Barium bismuth titanate exhibits a bandgap of around 3.3 eV.

$E_g$(Hg4BiS2Cl5) = 2.52 eV.

Cs3Bi1.2Sb0.8Br9's bandgap is 2.47 eV.

What is the bandgap of BiPdSe? It has none, as it is a metal.

LaBiSSeO exhibits a bandgap of 0.5 eV.

Dibismuth tritelluride (Bi2Te3)'s bandgap is 0.15 eV.